What is the band gap of CaLiAu? It has none, as it is a metal. CuAuSe4 has a 0.52 eV band gap.